Table 3. Forbidden gap of some solids
Material	E_g (eV)
Ba2PbO4	1.7
NdInO3	4.13
NaAl11O17	6.0
C18H14N2O2S2	2.46